What is the band gap of Mg0.457Mn0.543SiN2? It is approximately 3.6 eV. For Ta0.5Hf0.5N0.5O1.5, the band gap is 2.27 eV. How wide is the band gap in copper(I) azide (CuN3)? It's 4.17 eV. Eg(Ni(CN)2) = 2.0 eV.